Cu₂Te's band gap is 1.04 eV. CsZnErTe₃ exhibits a band gap of approximately 2.12 eV. The band gap of ScTc₂ is 0 eV, as it is metallic. The band gap of Mo0.5Tc0.5 is 0 eV, as it is metallic.